Elemental tantalum (Ta) has a bandgap of 0 eV. It is a metal. CsNdTa2O7 is characterized by a bandgap of around 4.4 eV. Tantalum hemicarbide (Ta2C) has no bandgap: it is a metal. Lanthanum tantalum oxynitride (LaTaON2) is known to have a bandgap of about 2.0 eV.